Zn0.1Cd0.9Te0.1S0.9 (Eg = 2.16 eV) is a semiconductor.

Cu₂CdSiS₄ is known to have a band gap of 2.45 eV.